Reported measurements

compound, source, unit cell
"TiFeBi0.8Nd0.2PbO6 (P4mm, 295 K)", experimental, "a = 3.905 Å, c = 4.099 Å"